Li3PO4 exhibits a band gap of 8.0 eV.

Another example is SrLa2Ti3O10, with a band gap of around 3.14 eV.

AlLa is a metallic conductor, and has no band gap.

LaSi10 has no band gap: it is a metal.

How wide is the band gap in La3NbO7? It's 3.9 eV.

The conduction band of Li2La2Ti3O10 lies 3.64 eV above its valence band.